Table 3. Bandgap of some solids
Material	$E_g$ (eV)
Cd0.9766Zn0.0234Te	1.51
Sb1.97Cr0.03Te3	0.17
dirubidium telluride	3.3
Pr2TeO2	2.6